| Crystal | Forbidden gap (eV) |
|---|---|
| BaRu2As2 | 0 |
| Tl3AsSe3 | 1.3 |
| FeAs | 0 |
| AgAs2La | 0 |
| SiAs | 1.45 |
| OsAsS | 1.3 |
| ZnSiAs2 | 1.7 |
| As0.7P0.3 | 0.28 |
| InAs0.76P0.24 | 0.61 |
| IrAsSb | 0.4 |